Another example is IrS2, with a band gap of 0.9 eV.

The band gap of IrOs3 is 0 eV, as it is metallic.

The band gap of TaIrSn is around 2.4 eV.

How wide is the band gap in IrSb2? It's around 0.98 eV.